| Material | Gap (eV) |
|---|---|
| silver bismuth telluride | 0.3 |
| Se0.5Te0.5 | 0.75 |
| Li₂GeTeO₆ | 4.65 |
| Pb0.975Na0.025Se0.5S0.25Te0.25 | 0.28 |
| Cd0.2945Hg0.7055Te | 0.22 |
| Cd0.95Be0.05Te | 1.64 |